How wide is the band gap in magnesium cobalt hydride? It's 2.0 eV. $E_g$(ZnFe4CoO8) = 1.31 eV. The band gap of CoLu3 is 0 eV, as it is metallic. The band gap of Co2MnGe is 0 eV, as it is metallic. BaCoSO has a band gap of around 1.3 eV. Cobalt diantimonide ($E_g$ = 0.17 eV) is a narrow-gap material. CoBi is a metal ($E_g$ = 0 eV). Cobalt triantimonide is a narrow-gap material with a band gap of 0.23 eV. How wide is the band gap in Li2Co(WO4)2? It's approximately 2.96 eV. Cobaltous chloride (CoCl2) has a 3.35 eV band gap.